Li2CdSnS4 possesses a band gap of around 3.26 eV.

The accepted value for the band gap of CsCdAuS2 is 3.06 eV.

The accepted value for the band gap of SrCdSiS4 is approximately 3.61 eV.

How wide is the band gap in Cd0.2995Hg0.7005Te? It's around 0.23 eV.